The conduction band of Bi1.5Sb0.5YO4Cl lies 2.1 eV above its valence band. Ga0.75In0.25Sb is characterized by a band gap of 0.5 eV. BaGa2Sb2 (E_g = 0.35 eV) is a narrow-gap material. How wide is the band gap in Rb4CuSb2Cl12? It's 0.9 eV.